With a band gap of around 1.67 eV, CrFeO₃ is a semiconductor.

KFe₂As₂ is metallic, so its band gap is 0 eV.